The valence and conduction bands of ZnSnP14 are separated by around 1.6 eV.

SrNi2P2 is a metallic conductor, and has no band gap.

How wide is the band gap in BaPS3? It's about 4.3 eV.

For CaPd2P2, the band gap is zero.

The valence and conduction bands of V2PO5 are separated by 0.48 eV.

The accepted value for the band gap of K2Ce(PO4)2 is 2.46 eV.

Going from CeZn3P3 to Zn3P2, the band gap rises from 0.37 eV to 1.5 eV.

The accepted value for the band gap of BPS4 is 3.3 eV.

LaZnPO's band gap is 1.5 eV.